The band gap of MgMo₆S₈ is 0 eV, as it is metallic.

Ge0.969Ga0.026Mo0.005O2 has a 4.6 eV band gap.

For Bi₂MoO₆, the band gap is about 2.7 eV.

Gd₂MoO₆ exhibits a band gap of 3.28 eV.

TmMo₆S₈ is a metal, with no band gap.

With a band gap of approximately 2.59 eV, Bi₄MoWO₁₂ is a semiconductor.